| Material | Bandgap (eV) |
|---|---|
| Pb9Sb22S42 | 1.48 |
| Pb3Sb8S15 | 1.6 |
| Pb3Ca | 0 |
| PbS0.5Se0.5 | 0.33 |
| PbVO3Cl | 2.25 |
| Tl4PbI6 | 2.35 |